The accepted value for the bandgap of Nb3Se12I is approximately 0.2 eV.

LiGaSe2 has a bandgap of about 3.57 eV.

What is the bandgap of NaAsSe2? It is 1.87 eV.

Ga0.997B0.003Se is characterized by a bandgap of 1.96 eV.